Measured properties

Si (Fd-3m, light holes) | lab-measured | hole mass 0.16 m_e
Mg2Ge (Fm-3m) | lab-measured | hole mass 0.31 m_e
Eu0.3Yb0.3Ca0.4Mg2Bi2 (P-3m1, 300 K) | lab-measured | hole mass 0.7 m_e
P (Cmce, orthorhombic black phosphorus, along c, 5 K) | lab-measured | hole mass -0.05 m_e
SnSe (Pnma, orthorhombic layered, along b, 77 K) | lab-measured | hole mass 0.19 m_e
ZnS (P63mc, along c) | lab-measured | hole mass 1.4 m_e
CuAlO2 (R-3m, delafossite 3R, in the basal plane, 300 K) | lab-measured | hole mass 0.6 m_e
P (Cmce, black phosphorus, along c) | lab-measured | hole mass 0.076 m_e
GaCuS2 (I-42d) | lab-measured | hole mass 0.69 m_e
ZnSe (F-43m, heavy holes) | lab-measured | hole mass 0.75 m_e
Ge (Fd-3m, heavy holes) | lab-measured | hole mass 0.284 m_e
In1.06Ga0.94As2 (F-43m, light holes) | lab-measured | hole mass 0.051 m_e
WS2 (P63/mmc, monolayer, single layer, 300 K) | lab-measured | hole mass 0.39 m_e
GaP (F-43m, heavy holes, 1.6 K) | lab-measured | hole mass 0.54 m_e
InP (F-43m, light holes) | lab-measured | hole mass 0.12 m_e
WSe2 (P63/mmc, few layer, 2 layers, 2H (Bernal-stacked) bilayer) | lab-measured | hole mass 0.38 m_e
InSe (R3m, gamma-rhombohedral, along c) | lab-measured | hole mass 0.17 m_e
Eu0.25Yb0.25Ca0.5Mg2Bi2 (P-3m1, 300 K) | lab-measured | hole mass 0.77 m_e
Cu2O (Pn-3m, cuprite, heavy holes) | lab-measured | hole mass 0.69 m_e
Eu0.15Yb0.15Ca0.7Mg2Bi2 (P-3m1, 300 K) | lab-measured | hole mass 0.72 m_e
GaS0.61Se0.39 (P63/mmc, beta (AA' stacking), in the basal plane, 85 K) | lab-measured | hole mass 1.1 m_e
Sb2Te3 (R-3m, film, in the basal plane) | lab-measured | hole mass 0.11 m_e